Some typical values of the band gap are 2.6 eV for Mg3As2, 4.05 eV for MgSe, 0.22 eV for MgTi(NiSb)2 and 0 eV for HgMg.